It takes 5.0 eV to lift an electron across the band gap of Si2Al4O4N4.

Another example is iron monosilicide (FeSi), with a band gap of around 0.06 eV.